Take the energy gap of C28H20F4N6 to be about 0.81 eV. Magnesium silicon nitride exhibits an energy gap of 5.6 eV. Vanadium(III) nitride has no energy gap: it is a metal. ZnGeGaN3 has a 3.03 eV energy gap. The energy gap is 8.12 eV in NH4Be2BO3F2, against 2.45 eV in CaMgZnN2. Aluminum nitride (AlN) has an energy gap of about 6.2 eV. Ba3NaN is a metal, with no energy gap. The accepted value for the energy gap of Zr2.86N3.52O0.48 is 1.75 eV. SrSi2O2N2 has a 5.88 eV energy gap.